{"formula": "MnSb (P63/mmc)", "source": "experimental", "magnetic order": "ferromagnetic"}